Some typical values of the band gap are 9.7 eV for LaF₃, 2.6 eV for PrSF, 9.8 eV for LiBaF₃ and 2.2 eV for LaSeF (P4/nmm).